Table 2. Bandgap of some solids
Material	Eg (eV)
SrCd2P2	1.29
CdF2	8.0